| formula | value [Co atoms per Zr atom], experimental |
|---|---|
| ZrCo2 (Fd-3m): Lowest Co content x in Co-rich cubic Laves ZrCox (excess Co on Zr sites) at which ferromagnetic order is reported; it is ferromagnetic from x = 2.8 to 3, while stoichiometric ZrCo2 (x = 2) is paramagnetic | 2.8 |